Laboratory data

In the laboratory, CrAg(PS3)2 (P2/c, absorption onset from transmission and reflection, 300 K) shows an optical gap of 1.32 eV.
According to lab measurements, Cs2SnCl4.25Br1.75 (Fm-3m, diffuse reflectance) has an optical gap of 3.77 eV.
According to lab measurements, La2Mn2Se2O3 (I4/mmm, dark exciton) has an optical gap of 1.56 eV.
According to lab measurements, Sn0.95Mn0.05O2 (P42/mnm, doped, rutile (cassiterite), optical absorption, 300 K) has an optical gap of 3.66 eV.